With a forbidden gap of 1.98 eV, Ga0.2In1.8Se3 is a semiconductor. For RbAgSe4, the forbidden gap is about 1.58 eV. GaV4Se8 is a narrow-gap material with a forbidden gap of 0.17 eV. Cu2.05Mn0.98Sn0.99Se4 is known to have a forbidden gap of 1.21 eV.